Laboratory data

compound	value (lab-measured) [Fe fraction x on the Ni site]
Ta2NiO6 (P42/mnm): Approximate Fe fraction x in FexNi1-xTa2O6 (Fe replacing Ni) at the higher of two reported magnetic bicritical points, where two competing magnetic structures coexist at low temperature	0.6